The energy gap is 2.1 eV for Ce2TeO2 and 4.65 eV for Li2GeTeO6.